Forbidden gap
- CsBiC4: 0 eV
- bismuth telluride iodide (BiTeI): 0.38 eV
- Cs3Sb1.86Bi0.14Cl9: 2.88 eV
- GdBi2ClO4: 2.34 eV
- BaBiSe3: 0.9 eV
- Bi(BO2)3: 4.55 eV
- CoBi: 0 eV
- bismuth selenide bromide: 1.5 eV
- PbBi2Se4: 0.32 eV
- CaPd2Bi2: 0 eV